LuFeO₃
Band gap: 2.06 eV

V₅O₉
Band gap: 0.2 eV

neodymia
Band gap: 4.6 eV

ThTeO
Band gap: 1.45 eV

LaSO
Band gap: 2.56 eV

KBa₂Ta₃O₁₀
Band gap: 3.5 eV

Na₂FeH₄C₅(N₂O)₃
Band gap: 2.45 eV

Ba₂ZnTeO₆
Band gap: 3.52 eV

BT2 (BaTi₂O₅)
Band gap: 3.4 eV

silver aluminate (AgAlO₂)
Band gap: 2.95 eV